What is the band gap of Ni3Sn? It has none, as it is a metal.

Ag2HgSnS4 possesses a band gap of about 1.38 eV.

E_g(CsSnBr2Cl) = 2.1 eV.

What is the band gap of ZrSnS3? It is about 1.16 eV.

Consider Sn(IO3)4, which has a band gap of about 3.96 eV.

The band gap of HgEuSnS4 is approximately 2.14 eV.

UPt2Sn has no band gap: it is a metal.

IrSn2 has no band gap: it is a metal.

SnS0.4Se1.6 is known to have a band gap of approximately 1.41 eV.

ErMn6Sn6 is a metallic conductor, and has no band gap.